Band-gap energy
- FeBe₂: 0 eV
- beryllium: 0 eV
- Be₂₂Tc: 0 eV
- Zn0.59Be0.41Se: 3.64 eV